CsSnBr0.99Cl2.01 has a bandgap of around 2.42 eV.

Cs2In2Cl6 is a semiconductor with a bandgap of around 3.0 eV.

The conduction band of HgCl2 lies about 4.4 eV above its valence band.

The accepted value for the bandgap of Sr2Cu(ClO)2 is 2.0 eV.

What is the bandgap of CuTeCl? It is about 1.4 eV.

The accepted value for the bandgap of Li6PS5Cl is 3.88 eV.

The accepted value for the bandgap of CsPbBr0.3Cl2.7 is 2.86 eV.

La5As2S9Cl3 and CsNiCl3 have bandgaps of 2.87 and 3.51 eV, respectively.

CsPbBrCl2 has a 2.88 eV bandgap.